Consider BaZrO3, which has a forbidden gap of 5.3 eV.

What is the forbidden gap of BaCo2Al9? It has none, as it is a metal.